RbEuAsS3's band gap is 2.0 eV. For ZnTm2S4, Eg = 3.6 eV. The band gap of Tl2SnS3 is 1.44 eV. Going from CuGaSSe to Cu2SiS3, the band gap rises from 2.08 eV to 2.56 eV. BaZnSnS4 has a band gap of 3.25 eV.